composition	unit cell (lab-measured)
Ir0.5Rh0.5 (Fm-3m)	a = 3.825 Å
Cs11O3 (P21/c)	68.62 Å³ per atom
C6H5FN2O2 (P21/c, 120 K)	a = 5.657 Å, b = 15.482 Å, c = 7.165 Å
YbBr2 (Pbca, powder)	c = 7.379 Å
Mn2Te3O8 (C2/c)	a = 12.87 Å, b = 5.381 Å, c = 11.888 Å
Nd2V2H2Se4O17 (C2/c, 293 K)	13.22 Å³ per atom
Pt0.2Cu0.8O (P42/mmc)	a = 2.934 Å, c = 5.194 Å
CsNbAsClO5 (P2/c)	b = 7.879 Å
Gd6GaCo2 (Immm)	a = 9.4 Å, b = 9.552 Å, c = 9.872 Å, 24.62 Å³ per atom
C5H9O2N (P21/c, 120 K)	7.98 Å³ per atom
Ba2MgMoO6 (Fm-3m)	a = 8.084 Å
VH12C2N2OF4 (P-1, 150 K)	8.69 Å³ per atom
Cs2NaFeCl6 (Fm-3m, 300 K)	a = 10.34 Å, 27.64 Å³ per atom
Te3Pd13 (Fd-3m)	a = 12.668 Å, 15.88 Å³ per atom
Li4NpO5 (I4/m, powder, 298 K)	a = 6.698 Å, c = 4.415 Å
Rb2Sn(AsS3)2 (P-3, 293 K)	a = 6.736 Å
C2H9N4O4P (Cc, 80 K)	a = 6.683 Å, b = 6.753 Å, c = 16.243 Å
MgSO4 (Cmcm, 4 K)	a = 5.169 Å, b = 7.868 Å, c = 6.467 Å, 10.96 Å³ per atom
C2H5ON9 (P21/c, 200 K)	9.88 Å³ per atom
NbS3 (P-1)	a = 4.963 Å, b = 6.73 Å, c = 9.144 Å
Mg0.662Fe0.338Si0.662Al0.338O3 (Pnma, orthorhombic perovskite, Pbnm setting, 296 K)	a = 4.807 Å, b = 4.999 Å, c = 7.023 Å
SrSi1.9898Ga0.0102 (P4332)	a = 6.536 Å
Zr3Ti2Ga3 (P63/mcm)	a = 7.954 Å, c = 5.532 Å, 18.94 Å³ per atom
Ti8O15 (P-1)	10.52 Å³ per atom
PbCrO4 (P21/c)	b = 7.438 Å
K2InP2S7 (C2/m, 100 K)	25.31 Å³ per atom
Ni3Sn4 (C2/m)	17.80 Å³ per atom
Fe2H4O2F5 (Imma)	a = 7.469 Å, b = 10.927 Å, c = 6.602 Å, 10.36 Å³ per atom
TiS2 (P-3m1, powder)	a = 3.407 Å, c = 5.697 Å
C3HClS (P21/c, 123 K)	14.94 Å³ per atom
C22H12S2 (P21, 293 K)	a = 6.187 Å, b = 7.662 Å, c = 16.21 Å
CsFe2As2 (I4/mmm, tetragonal ThCr2Si2 type, 300 K)	a = 3.902 Å, c = 15.14 Å